Table 3. Band-gap energy of some solids
Material	E_g (eV)
Cd5Te4Se	1.43
BaGa2SiSe6	2.88
DyMo6Se8	0
mercury indium selenide (HgIn2Se4)	1.45
Pb3Se2Br2	1.48
CuGaSSe	2.08